The forbidden gap in Bi₅O₇I amounts to approximately 2.59 eV.

The accepted value for the forbidden gap of bismuth selenide iodide is approximately 1.32 eV.